RbZnAgS2 is a semiconductor. Its band gap is about 2.05 eV.

For Rb2InP2S7, the band gap is around 3.23 eV.

The band gap of Rb2Hg3Sn2S8 is 2.4 eV.

Rubidium calcium trifluoride (RbCaF3) is an insulator. Its band gap is around 10.9 eV.

Rb3Ti3P5O20 ($E_g$ = 3.54 eV) is a wide-gap material.

Rb2CuCl2Br2 ($E_g$ = 1.88 eV) is a semiconductor.